It takes 0.9 eV to lift an electron across the band gap of zinc monoarsenide. The band gap in Cs2ZnGe3Te8 amounts to about 1.07 eV.